Cerium monosulfide (CeS) is metallic, so its band gap is 0 eV.

C30H38N2O2S2 exhibits a band gap of approximately 2.52 eV.

With a band gap of 2.43 eV, Sr2GaO3CuS is a semiconductor.

AGS (AgGaS2) is a semiconductor with a band gap of 2.7 eV.

The accepted value for the band gap of AgSb0.3Bi2.7S5 is 0.6 eV.

E_g(NaZrCuS3) = 1.4 eV.

The conduction band of Cs2Ga2S5 lies 2.91 eV above its valence band.

The band gap in Li4CdGe2S7 amounts to approximately 3.6 eV.

Cu3PS3Se is a semiconductor with a band gap of 2.06 eV.

E_g(CsAgCdS2) = 2.42 eV.